Ge(SeO3)2 is known to have a bandgap of approximately 5.27 eV.

The bandgap of AgLa3GeS7 is 2.5 eV.